Some typical values of the band gap are 2.06 eV for NaGe₃P₃, 0.82 eV for NaSb, 3.9 eV for sodium indate (NaInO₂), 11.5 eV for sodium fluoride, 2.1 eV for sodium tetrathiovanadate and 3.04 eV for NaBi₃O₄Cl₂.